The band gap is 2.06 eV for BaScCuS3, 3.25 eV for CsBa2Nb3O10, 6.89 eV for Ba1.9Eu0.1MgSi2O7, 3.12 eV for Ba2SrSc2Cu2S2O5, 3.8 eV for BaTi(PO4)2, 3.34 eV for Ba1.25Sr0.75ZnWO6, 3.22 eV for BaTiO3, 1.77 eV for Ba3In2Cu2S2O5, 1.88 eV for Ag2BaSnS4 and 2.41 eV for Ba3ScInO5Cu2S2.